Take the band gap of CsHgBr₃ to be approximately 3.0 eV.

The band gap of BaHgGeSe₄ is approximately 2.49 eV.

Hg is metallic, so its band gap is 0 eV.

The band gap of Cs₂Hg₃S₄ is around 2.81 eV.

Hg₂Mg is a metal, with no band gap.

YHg₃ has no band gap: it is a metal.

For HgIn₂Se₄, E_g = 1.45 eV.

What is the band gap of HgEuSnS₄? It is 2.14 eV.

Consider Li₂HgGeSe₄, which has a band gap of about 2.27 eV.

For CsHgYSe₃, E_g = 2.54 eV.